Bandgap
- Na₃In₂P₃: 1.27 eV
- In₂Ge₂O₇: 4.43 eV